| Crystal | Energy gap (eV) |
|---|---|
| barium aluminum sulfide | 4.1 |
| barium yttrium tantalate (Ba2YTaO6) | 4.6 |
| baria (BaO) | 4.0 |
| YBa2Cu3O6 | 1.7 |
| barium difluoride (BaF2) | 10.59 |
| Ba2Ca(BO2)6 | 6.97 |